Laboratory data

C (P63/mmc, film, 1 layer, electrical transport in field-effect transistors) was studied experimentally, and its band gap equals 0.0 eV.